It takes 1.28 eV to lift an electron across the bandgap of Ba2FeBiS5.

Ga4Fe3 is a metal, with no bandgap.

With a bandgap of approximately 2.08 eV, ferrous niobate (FeNb2O6) is a semiconductor.

PrFeO3 is a semiconductor whose bandgap is 1.99 eV.

What is the bandgap of YbFe4Sb12? It has none, as it is a metal.

BaFe2Se3's bandgap is about 0.25 eV.